Reported measurements

KMnF3 (I4/mcm): Fractional fall of the cubic-to-tetragonal (MnF6 octahedral rotation) structural transition temperature per unit Rb fraction x in K1-xRbxMnF3: the coefficient k in the approximate law Tc(x) = Tc(0)(1 - k x), with Tc(0) = 184 K, valid for x up to 0.15. Positive means Rb lowers the transition temperature | measured | value 2 fraction of Tc(0) per unit x